| Material | Band-gap energy (eV) |
|---|---|
| TiO2 (rutile) | 3.0 |
| LaVO4 | 3.5 |
| C3H7NO2S | 4.68 |
| C4H8N2O3 | 4.95 |